The accepted value for the bandgap of CuSbPbS1.5Se1.5 is 1.06 eV.

Consider PbBi2Te4, which has a bandgap of 0.2 eV.

Pa is a metal ($E_g$ = 0 eV).

AsP has a bandgap of 0.23 eV.

Mo8P5 is a metal, with no bandgap.

GaPO4 has a bandgap of 7.1 eV.